The energy gap of Li0.1Zn0.9Ge1.1Ga0.9N3 is approximately 3.1 eV. CuGa0.3Al0.7O2 exhibits an energy gap of 2.1 eV.